Ag2Nb4O11
Band gap: 3.1 eV

NbB
Band gap: 0 eV

CeNbO4
Band gap: 3.25 eV

Nb5Se4
Band gap: 0 eV